Values from experiment

compound & method & elastic constant C44 [GPa] \\
\hline
UPt3 (P63/mmc, at room temperature, by resonant ultrasound spectroscopy, on a single crystal) & experiment & 37.9 \\
ZnSe (F-43m, 295 K) & experiment & 40.6 \\
Bi2Te3 (R-3m) & experiment & 25 \\
BN (P63/mmc, hexagonal layered) & experiment & 7.7 \\
Y3Al5O12 (Ia-3d) & experiment & 115 \\
Y2Ti2O7 (Fd-3m) & experiment & 97.18 \\
Mg3Al2Si3O12 (Ia-3d, garnet) & experiment & 91.6 \\
NbN (Fm-3m, 295 K) & experiment & 117 \\
TiB1.97 (P6/mmm) & experiment & 262.6 \\
ZnS (F-43m, 300 K) & experiment & 46.13 \\
Ne (Fm-3m, 24.3 K) & experiment & 0.595 \\
FeCoNi (Fm-3m) & experiment & 114 \\
TmPO4 (I41/amd, zircon) & experiment & 67 \\
CaMg(CO3)2 (R-3) & experiment & 39.8 \\
Zr (P63/mmc) & experiment & 32 \\
NaCl (Fm-3m, at 4.2 K, on a single crystal) & experiment & 13.3 \\